Ba2YInSe5
Forbidden gap: 2.31 eV

CsInSe2
Forbidden gap: 2.81 eV

Ga0.917In0.083As0.079Sb0.921
Forbidden gap: 0.62 eV

Ba2InO3F
Forbidden gap: 4.28 eV

indium sulfide (In2S3)
Forbidden gap: 2.0 eV

SmInO3
Forbidden gap: 4.12 eV